Re24Ti5 has no energy gap: it is a metal.

The conduction band of Rb2TiCu2S4 lies 2.19 eV above its valence band.